AlNiU
Gap: 0 eV

LaAl3Au
Gap: 0 eV

zirconium trialuminide (ZrAl3)
Gap: 0 eV

AgAlP2Se6
Gap: 2.42 eV

Ca5Al2Sb6
Gap: 0.5 eV

Al0.8Ga0.2Sb
Gap: 1.49 eV

aluminium sulfide (Al2S3)
Gap: 4.1 eV

KAl0.33Te1.67O6
Gap: 2.05 eV

Al2Pt
Gap: 0 eV

AlTh2
Gap: 0 eV